Measured properties

By experiment, one obtains for In2S3 (I41/amd, beta, tetragonal, optical absorption) a band gap of 2.0 eV. Measurements on Cu3N (Pm-3m, film, cubic anti-ReO3, optical transmittance/reflectance and photothermal deflection spectroscopy, 300 K) yield a band gap of 1.46 eV. Measurements on WTe2 (Pmn21, monolayer, 1T' monolayer, ARPES) yield a band gap of 0.06 eV. Measurements on GaTe (C2/m, optical absorption, 295 K) yield a band gap of 1.64 eV. Measurements on CdS (P63mc, nanostructure, hexagonal (wurtzite), UV-visible absorption) yield a band gap of 2.38 eV. Measurements on Bi2Te3 (R-3m) yield a band gap of 0.21 eV. Measurements on CeV2BiO8 (I41/amd, diffuse reflectance) yield a band gap of 1.69 eV. Measurements on Sb2S3 (Pnma, film, crystalline Sb2S3 (annealed), external quantum efficiency onset) yield a band gap of 1.65 eV. By experiment, one obtains for In0.536Ga0.464As (F-43m, film, zinc blende, optical absorption, 4 K) a band gap of 0.8 eV. Measurements on SrTiO3 (Pm-3m, powder, diffuse reflectance) yield a band gap of 3.31 eV. By experiment, one obtains for Zn0.94Cu0.06O (P63mc, doped, wurtzite, UV-visible transmittance) a band gap of 3.27 eV. Measurements on TlSbS2 (P-1, film, optical absorption) yield a band gap of 1.85 eV. Measurements on SrPd3O4 (Pm-3n, ceramic, cubic NaPt3O4-type, transport measurements) yield a band gap of 0.22 eV. By experiment, one obtains for InGa3N4 (P63mc, 105 nm, optical transmission, 295 K) a band gap of 2.55 eV. By experiment, one obtains for WS2 (P63/mmc, scanning tunnelling spectroscopy) a band gap of 1.49 eV. Measurements on Bi2TeO5 (Aem2, nanostructure, 20 nm, UV-vis absorption) yield a band gap of 3.49 eV. By experiment, one obtains for EuTe (Fm-3m, film, (001) face, optical transmission) a band gap of 2.2 eV. By experiment, one obtains for CuSbPbS1.5Se1.5 (Pmn21, diffuse reflectance spectroscopy) a band gap of 1.06 eV. By experiment, one obtains for GdNbO4 (C2/c, powder, monoclinic fergusonite, UV-vis diffuse reflectance) a band gap of 4.93 eV. Measurements on In2HgS4 (Fd-3m, optical transmission, 300 K) yield a band gap of 1.64 eV. By experiment, one obtains for Sn0.52Ge0.48Se (Pnma, nanostructure, diffuse reflectance) a band gap of 1.03 eV. Measurements on TaO2F (Pm-3m, powder, perovskite-type with empty A site, diffuse reflectance) yield a band gap of 4.1 eV. By experiment, one obtains for Zn0.888Cu0.112O (P63mc, film, optical transmittance) a band gap of 2.85 eV. By experiment, one obtains for RuTe2 (Pa-3, optical absorption) a band gap of 0.39 eV. Measurements on NaCl (Fm-3m, at an uncertain temperature) yield a band gap of 8.75 eV. By experiment, one obtains for Sn0.98Cd0.02O2 (P42/mnm, film, Tauc plot) a band gap of 3.68 eV. By experiment, one obtains for TiCdO3 (Pnma, powder, diffuse reflectance) a band gap of 2.8 eV. By experiment, one obtains for LiAlSe2 (Pna21, powder, optical band gap) a band gap of 3.6 eV. By experiment, one obtains for Sn3N4 (Fd-3m, powder, optical absorption onset) a band gap of 1.3 eV. By experiment, one obtains for Sr3SbN (Pm-3m, powder, diffuse reflectance) a band gap of 1.15 eV. By experiment, one obtains for ZnPS3 (C2/m) a band gap of 3.5 eV. By experiment, one obtains for Sb2Te3 (R-3m, film, tetradymite-type layered, STS dI/dV, 4.8 K) a band gap of 0.3 eV.